Rb3Sb2Br9 is characterized by a bandgap of 2.48 eV. How wide is the bandgap in HgBr2? It's around 3.6 eV. BiOBr0.125I0.875 exhibits a bandgap of 1.75 eV. How wide is the bandgap in CdBr2? It's around 4.5 eV.